composition	elastic constant C11 (measured) [GPa]
HgTe (F-43m)	59.7
AgGaS2 (I-42d, chalcopyrite)	86.5